Ru has no forbidden gap: it is a metal. YB2Ru3 is a metal, with no forbidden gap. Cr3Ru has a forbidden gap of 0 eV. It is a metal. LaRh3B is a metal ($E_g$ = 0 eV). For Bi4Rh, the forbidden gap is zero. The accepted value for the forbidden gap of RhTeCl is approximately 0.7 eV.